Measured properties

formula & method & unit cell \\
\hline
MoTe1.42Se0.58 (P63/mmc, 100 K) & experiment & a = 3.443 Å, c = 13.8 Å \\
Cu0.61Ga0.625Ge0.385S2 (I-42d) & experiment & a = 5.321 Å, c = 10.186 Å \\
Nd4Se3O4 (Amm2, 293 K) & experiment & a = 8.457 Å, b = 3.988 Å, c = 12.825 Å, 19.66 Å³ per atom \\
C42H28 (P-1, 173 K) & experiment & a = 7.02 Å, b = 8.543 Å, c = 11.948 Å \\
Ta4Si0.839C3 (P63/mmc) & experiment & a = 3.136 Å, c = 22.562 Å \\
KCl0.95Br0.05 (Fm-3m) & experiment & a = 6.306 Å \\
V2Cu5O10 (P21/c) & experiment & 11.50 Å³ per atom \\
CaTiO3 (Pnma, powder) & experiment & a = 5.437 Å \\
C2H3O (P21, 100 K) & experiment & 9.00 Å³ per atom \\
BaV4As4O19 (Pnma) & experiment & a = 17.54 Å, b = 7.622 Å, c = 11.063 Å, 13.21 Å³ per atom \\
NaOH (Cmcm, 294 K) & experiment & c = 3.398 Å \\
CuH3C2N4 (P21/c, 293 K) & experiment & 9.71 Å³ per atom \\
CuH6C6N2O4 (C2/c, 295 K) & experiment & 10.12 Å³ per atom \\
V2H10Se2O13 (C2/c, 120 K) & experiment & 10.34 Å³ per atom \\
BaTlVO4 (Pnma) & experiment & a = 7.889 Å, b = 5.889 Å, c = 10.397 Å, 17.25 Å³ per atom \\
KNa2LiTi2Fe2Si8O24 (Cc, 293 K) & experiment & 11.53 Å³ per atom \\